With a bandgap of 0.75 eV, Se0.5Te0.5 is a semiconductor. The bandgap is 1.75 eV in La₃Se₄Cl, against 1.41 eV in SnS0.34Se1.66. K₂Ag₂GeSe₄ is a semiconductor. Its bandgap is 2.0 eV. Ba₃Sc₂Cu₂Se₂O₅ is known to have a bandgap of 3.09 eV. NdSe has a bandgap of 0 eV. It is a metal.